The energy gap of SmInO3 is approximately 4.12 eV. Another example is Sm2Ti2S2O5, with an energy gap of 2.0 eV. Sm is a metal ($E_g$ = 0 eV). SmOCl is a wide-gap material with an energy gap of around 4.74 eV.